Experimental results

HfC (Fm-3m): Slope of the standard enthalpy of formation of rock-salt HfCxOy with oxygen content y at fixed carbon content x, fitted to 10 samples with x = 0.592 to 0.982 and y = 0.006 to 0.149. Negative means that oxygen makes formation more exothermic. The fit does not depend on x for x of 0.80 or more, so there it is also the slope for replacing C by O | lab-measured | value -100 kcal/mol per O atom per formula unit